Laboratory data

- Zr (P63/mmc, polycrystal, 298 K): longitudinal speed of sound (lab-measured) 4.7 km/s
- CaSO4 (Cmcm, 295 K): longitudinal speed of sound (lab-measured) 5.6 km/s
- YAlO3 (Pnma): longitudinal speed of sound (lab-measured) 8.1 km/s
- Sc2O3 (Ia-3, polycrystal, 99.8% dense): longitudinal speed of sound (lab-measured) 8.8 km/s